CH6BF4N3
Band-gap energy: 6.42 eV

BaAl2B2O7
Band-gap energy: 6.19 eV

CsB3O5
Band-gap energy: 7.42 eV

ScB2
Band-gap energy: 0 eV